{"formula": "InCuSe2 (I-42d, film): Direct band gap of vacuum-deposited CuInSe2 films 60 to 135 nm thick, one value for the whole range; the refractive and absorption indices did not change with thickness over this range", "source": "lab-measured", "value [eV]": 1.03}
{"formula": "RbCl (Fm-3m): Thermal ionization energy of the F' centre in RbCl (a Cl vacancy holding two electrons): the energy needed to release one electron to the conduction band and leave a neutral vacancy, i.e. the depth of the vacancy's (0/-) level below the conduction band edge; uncertainty 0.02 eV", "source": "lab-measured", "value [eV]": 0.28}